Laboratory data

Researchers measured La0.95Ce0.05Br2.25I0.75 (P63/m, 295 K) and found that its unit cell is a = 8.111 Å, c = 4.539 Å.
When CsLaS2 (R-3m) is measured, the unit cell is a = 4.303 Å, c = 24.088 Å.